Bandgap
- scandium sesquisulfide: 2.8 eV
- barium zirconium trisulfide: 1.81 eV
- Ba2BiInS5: 1.55 eV
- GaS0.37Se0.63: 2.24 eV
- Cu2Ga2.4ZnS5.6: 2.3 eV
- boron monosulfide (BS): 3.1 eV
- thallium monosulfide: 0.9 eV
- barium copper sulfur fluoride (BaCuSF): 3.2 eV
- manganese disulphide (MnS2): 2.0 eV
- LiLaSiS4: 3.71 eV